The band gap is 3.77 eV in Cs2SnCl4.25Br1.75, against 2.8 eV in CrOCl. Cd4P2Cl3 exhibits a band gap of approximately 2.21 eV. With a band gap of 2.0 eV, Sr2Cu(ClO)2 is a semiconductor. Another example is DyOCl, with a band gap of about 5.72 eV. It takes approximately 3.32 eV to lift an electron across the band gap of Cs2SnI0.43Cl5.57. Eg(Bi12O15Cl6) = 2.54 eV. Nb3Cl8 is known to have a band gap of 1.12 eV. The valence and conduction bands of CsSnBr2Cl are separated by 2.1 eV. Eg(Hg3AsS4Cl) = 2.41 eV.